Reported measurements

Researchers measured Gd3NiSi2 (Pnma, by magnetisation measurements, on an annealed sample) and found that its net moment is 21.57 μB per formula unit.

When Co3B (Pnma, at a low temperature, on a bulk sample) is measured, the net moment is 3.3 μB per formula unit.

Researchers measured GdCdPd (P-62m, give or take 0.1, in a field of 5 T, at 4.2 K, by magnetisation measurements) and found that its net moment is 7.3 μB per formula unit.

When Mn2CoAl (F-43m, on a polycrystal) is measured, the net moment is 1.93 μB per formula unit.

When Nb3CrS6 (P6322, give or take 0.1, with its helix polarised by a field, at a low temperature, by magnetometry, on a single crystal) is measured, the net moment is 2.9 μB per formula unit.

Researchers measured MnCoGe (Pnma) and found that its net moment is 3.86 μB per formula unit.

When MnCoGe (Pnma) is measured, the net moment is 4.13 μB per formula unit.

When FeGe (P213, on a bulk sample) is measured, the net moment is 1 μB per formula unit.

Researchers measured YFe3 (R-3m, at a low temperature) and found that its net moment is 4.88 μB per formula unit.

Researchers measured Gd3CoNi (C2/m, in a field of 70 kOe, at 5 K, by magnetisation measurements, on a polycrystal) and found that its net moment is 22.11 μB per formula unit.

When SmMnSi2 (Cmcm, extrapolated to infinite field, at 4.2 K, by magnetic measurements, on a polycrystal) is measured, the net moment is 1.9 μB per formula unit.

When Co2MnGa (Fm-3m, at 5 K, by SQUID magnetometry, on a single crystal) is measured, the net moment is 4.07 μB per formula unit.

When LuFe2 (Fd-3m) is measured, the net moment is 2.9 μB per formula unit.

When PrFe4As12 (Im-3, in a field of 5.5 T, at 2 K, by magnetisation, on a single crystal) is measured, the net moment is 2.3 μB per formula unit.

When CuCr2O4 (I41/amd, at 2 K, by SQUID magnetometry, on a powder) is measured, the net moment is 0.725 μB per formula unit.

When La(MnGe)2 (I4/mmm, roughly, the net moment of a noncollinear order, at 10 K, by SQUID magnetometry, on a single crystal) is measured, the net moment is 3.12 μB per formula unit.

Researchers measured GdMg (Pm-3m, roughly, the net moment of a canted state, at a low temperature, by magnetisation measurements) and found that its net moment is 5 μB per formula unit.

When CrPt3 (Pm-3m, from the magnetisation, on an annealed alloy) is measured, the net moment is 2.52 μB per formula unit.

When LaMn7O12 (C2/m, a remanent moment, at a low temperature, by magnetisation measurements, on a polycrystal) is measured, the net moment is 4 μB per formula unit.

When Fe5PB2 (I4/mcm, with about 12% of the phosphorus replaced by boron, at 2 K, by magnetometry, on a single crystal) is measured, the net moment is 8.6 μB per formula unit.

Researchers measured Cr2CuTe4 (Fd-3m, roughly) and found that its net moment is 5 μB per formula unit.

When EuO (Fm-3m, at 5 K, by SQUID magnetometry, on a film) is measured, the net moment is 7 μB per formula unit.

When Co (Fm-3m, extrapolated to 0 K, by extrapolation from cubic alloys) is measured, the net moment is 1.75 μB per formula unit.

When CrSbSe3 (Pnma, at 1.8 K, by magnetometry, on a polycrystal) is measured, the net moment is 3 μB per formula unit.

When GdIr2 (Fd-3m, roughly, by magnetic measurements) is measured, the net moment is 7 μB per formula unit.

When MnAu4 (I4/m, at 4 K, by SQUID magnetometry, on a polycrystal) is measured, the net moment is 4.1 μB per formula unit.

Researchers measured EuFe2P2 (I4/mmm, roughly, at 2 K, by magnetisation, on a polycrystal) and found that its net moment is 6.7 μB per formula unit.

Researchers measured MnNiSi (Pnma) and found that its net moment is 2.62 μB per formula unit.

When Co2VGa (Fm-3m, at 2 K, by magnetometry, on a single crystal) is measured, the net moment is 2 μB per formula unit.

Researchers measured Fe3Sn2 (R-3m, roughly, at 5 K, by magnetometry, on a single crystal) and found that its net moment is 6.3 μB per formula unit.

Researchers measured YCo3 (R-3m, by vibrating-sample magnetometry, on a powder) and found that its net moment is 1.8 μB per formula unit.

When GdPt (Pnma, at 4.2 K, from the spontaneous magnetisation) is measured, the net moment is 6.7 μB per formula unit.